| Crystal | Gap (eV) |
|---|---|
| LaVSb3 | 0 |
| La4Ti3O12 | 3.9 |
| LaTl3 | 0 |
| LaCrO3 | 3.21 |
| LaTaON2 | 2.0 |
| LaRh2 | 0 |
| La2Mn2Se2O3 | 1.38 |
| CdLa2S4 | 2.6 |
| La3Rh4Pb13 | 0 |
| LaBrC | 0 |